| Crystal | Band gap (eV) |
|---|---|
| bismuth calcium niobate (CaBi₂Nb₂O₉) | 3.46 |
| Bi₁₂SnO₂₀ | 2.86 |